For Zn0.97Cd0.03Se, Eg = 2.66 eV.

Another example is BaTiSe3, with a band gap of 0.2 eV.

Take the band gap of Cu2NiSnSe4 to be 1.1 eV.

It takes about 1.72 eV to lift an electron across the band gap of Sr2Sb2Se3O2.

How wide is the band gap in LaS1.86Se0.14? It's about 2.5 eV.

KBiSe2 (alloy) has a 0.84 eV band gap.

PdSe possesses a band gap of approximately 0.2 eV.

Going from Hg2GeSe4 to Ga0.6In1.4Se3, the band gap rises from 1.17 eV to 2.09 eV.

CdTl2SnSe4 exhibits a band gap of about 1.39 eV.